| composition | unit cell, measured |
|---|---|
| LiNb0.08Ta0.92O3 (R3c) | a = 5.149 Å, c = 13.781 Å |
| NaLuO2 (R-3m) | a = 3.322 Å, c = 16.495 Å |
| Mn2In2O7 (Fd-3m) | a = 9.708 Å |
| MnC2N10H8 (P21, 173 K) | 10.64 Å³ per atom |
| In2.67S3.8Se0.2 (Fd-3m) | a = 10.795 Å |
| C5H3NO2 (C2/c, 293 K) | 10.68 Å³ per atom |
| Ta7BiO19 (P-6c2) | a = 6.22 Å, c = 20.03 Å, 12.43 Å³ per atom |
| CsCuO (Cmcm) | a = 5.899 Å, b = 10.238 Å, c = 5.086 Å, 25.60 Å³ per atom |
| Th2SbN2 (I4/mmm) | a = 4.049 Å, c = 13.57 Å, 22.25 Å³ per atom |
| TlCr5S8 (C2/m) | a = 17.767 Å, b = 3.431 Å, c = 8.594 Å |
| NdCo2P2 (I4/mmm, powder, 295 K) | a = 3.891 Å, c = 9.687 Å |
| C8H9N (P-1, 300 K) | 9.22 Å³ per atom |
| Ag0.842Al0.158 (Fm-3m) | a = 4.069 Å |
| ScNiSi (Pnma, powder) | c = 6.955 Å |
| Ba3Co(CN)3 (P63/m) | a = 9.053 Å |
| SrAgSF (P4/nmm) | c = 9.152 Å |
| Ba3InAs3 (Pnma) | a = 13.84 Å, b = 4.601 Å, c = 14.45 Å, 32.86 Å³ per atom |
| Ti0.916Ga0.084O2 (I41/amd, film) | a = 3.781 Å, c = 9.487 Å |
| V4O9 (Pnma) | a = 17.926 Å, b = 3.631 Å, c = 9.396 Å, 11.76 Å³ per atom |
| C6H15O7N3 (P21, 293 K) | 8.83 Å³ per atom |
| RbTaF6 (R-3, powder) | c = 7.848 Å |
| NbAlNi2 (Fm-3m) | a = 5.976 Å |
| CeRu4As12 (Im-3) | a = 8.491 Å |
| Mg6Ni16Ge7 (Fm-3m, powder) | a = 11.532 Å |